The accepted value for the bandgap of Cs2SnCl2.97Br3.03 is 3.59 eV.

CsSnBrCl2 has a bandgap of around 2.42 eV.

Take the bandgap of Cs(SbS2)2 to be 2.05 eV.

For CsMgCl3, the bandgap is 8.5 eV.

Cs2SnGeBr6 is a semiconductor with a bandgap of 1.9 eV.

The conduction band of Cs2Te lies about 3.3 eV above its valence band.